Sr2Sb2O7 is characterized by a forbidden gap of approximately 4.0 eV. Pb9Sb22S42 is a semiconductor. Its forbidden gap is around 1.48 eV. The valence and conduction bands of Cs3Bi1.34Sb0.66Br9 are separated by 2.49 eV. The forbidden gap of MgTi(NiSb)2 (0.22 eV) is narrower than that of Ga0.6In0.4Sb (0.4 eV). KSb exhibits a forbidden gap of 0.9 eV.